Band gap
- PbHfO3: 3.4 eV
- NaHfCuSe3: 1.3 eV
- Pd2HfAl: 0 eV
- Hg2Nb2O7: 1.8 eV
- CsHgYSe3: 2.54 eV
- Cs2HgSn3Se8: 1.96 eV